Measured properties

In the laboratory, CaZrF6 (Fm-3m, 300 K) shows a linear thermal expansion coefficient of -11.5 10⁻⁶/K.

According to lab measurements, NiO (R-3m, polycrystal, 298 K) has a linear thermal expansion coefficient of 9.98 10⁻⁶/K.

In the laboratory, PtSi (Pnma, along c, from room temperature to about 950 K, by x-ray diffraction, on a powder) shows a linear thermal expansion coefficient of 12.9 10⁻⁶/K.

According to lab measurements, RbI (Fm-3m, 295 K) has a linear thermal expansion coefficient of 38 10⁻⁶/K.

In the laboratory, Ca3(PO4)2 (R-3m, in the basal plane, 298 to 923 K) shows a linear thermal expansion coefficient of 11.8 10⁻⁶/K.

In the laboratory, CdS (P63mc, in the basal plane, 300 K) shows a linear thermal expansion coefficient of 4.3 10⁻⁶/K.

According to lab measurements, Ba2YNbO6 (Fm-3m, powder, 273 K) has a linear thermal expansion coefficient of 7.6 10⁻⁶/K.

In the laboratory, Fe92.42Co4.34Si3.07 (Im-3m, body-centred cubic alpha-iron solid solution, 260 to 310 K) shows a linear thermal expansion coefficient of 10.76 10⁻⁶/K.

In the laboratory, TaB2 (P6/mmm, polycrystal, in the basal plane, 298 to 1023 K) shows a linear thermal expansion coefficient of 5.85 10⁻⁶/K.

In the laboratory, GaFeO3 (Pna21, powder, along b, 296 to 1368 K) shows a linear thermal expansion coefficient of 9.56 10⁻⁶/K.

In the laboratory, Bi2MoO6 (Pca21, powder, along b, 298 K) shows a linear thermal expansion coefficient of 6.8 10⁻⁶/K.

According to lab measurements, MoPb2O5 (C2/m, powder, along a, 298 to 1073 K) has a linear thermal expansion coefficient of 8.6 10⁻⁶/K.

According to lab measurements, FeSiO3 (P21/c, powder, along c, 293 to 901 K) has a linear thermal expansion coefficient of 10.2 10⁻⁶/K.

According to lab measurements, Cu3N (Pm-3m, film, cubic anti-ReO3, 300 K) has a linear thermal expansion coefficient of 13 10⁻⁶/K.

In the laboratory, HgBr (I4/mmm, in the basal plane, 300 to 450 K) shows a linear thermal expansion coefficient of 64.4 10⁻⁶/K.

In the laboratory, MgTiO3 (R-3, powder, along c, 298 to 473 K) shows a linear thermal expansion coefficient of 11.1 10⁻⁶/K.

In the laboratory, PdSn4 (Aea2, along b, 298 K) shows a linear thermal expansion coefficient of 12.92 10⁻⁶/K.

In the laboratory, ZrTiO4 (Pbcn, along b, 298 to 873 K) shows a linear thermal expansion coefficient of 10.2 10⁻⁶/K.

In the laboratory, Ca4.97Na0.04Ce0.02P2.98Si0.01S0.02O12.03F0.92Cl0.06H0.03 (P63/m, 295 to 1173 K) shows a linear thermal expansion coefficient of 14.1 10⁻⁶/K.

According to lab measurements, CuS (P63/mmc, powder, in the basal plane, 300 to 700 K) has a linear thermal expansion coefficient of 12 10⁻⁶/K.

In the laboratory, Ir9Re (Fm-3m, 295 to 495 K) shows a linear thermal expansion coefficient of 6.34 10⁻⁶/K.

According to lab measurements, Ba(BO2)2 (R-3c, powder, 293 to 973 K) has a linear thermal expansion coefficient of 13.3 10⁻⁶/K.

According to lab measurements, LiIO3 (P63, in the basal plane, 298 K) has a linear thermal expansion coefficient of 28 10⁻⁶/K.

According to lab measurements, AuSn4 (Aea2, along c, 298 K) has a linear thermal expansion coefficient of 14 10⁻⁶/K.